Measured properties

Experiment gives C6H8B2O4 (P-1, 293 K) a unit cell of a = 4.989 Å, b = 5.305 Å, c = 7.368 Å.